Ir4Sc5Si10 is metallic, so its forbidden gap is 0 eV.

It takes 2.9 eV to lift an electron across the forbidden gap of InSbMoO6.

For Ba2InSbSe5, E_g = 1.92 eV.

KHgSbSe3 possesses a forbidden gap of approximately 1.85 eV.